Measured properties

## ZnSe (F-43m)
Experimental results
elastic constant C12: 46 GPa